| Crystal | Forbidden gap (eV) |
|---|---|
| Si3N4 | 5.05 |
| W5Si3 | 0 |
| Tl4SiS4 | 2.2 |
| Ce4Si3S12 | 2.38 |
| Ag2In2SiSe6 | 1.68 |
| Cu2MgSiS4 | 3.2 |